Table 3. Band gap of some solids
Material	E_g (eV)
Sc₃CoC₄	0
Sc₃NiC₄	0
ZnSc₂Se₄	1.35
ScPd₂Sn	0
Ga0.995B0.005Se	1.96
Se (hexagonal)	1.8